GeBi₄Te₇
Band-gap energy: 0.21 eV

Sr2F2Bi0.667S2
Band-gap energy: 1.85 eV

BiTeI
Band-gap energy: 0.38 eV

PbBi₂O₆
Band-gap energy: 1.92 eV

AgBiI₄
Band-gap energy: 1.72 eV

BaBiClO₂
Band-gap energy: 3.71 eV

Bi₄O₅I₂
Band-gap energy: 2.18 eV

BiO₂
Band-gap energy: 2.0 eV

BiCu
Band-gap energy: 0 eV

Rh₃Bi₁₄
Band-gap energy: 0 eV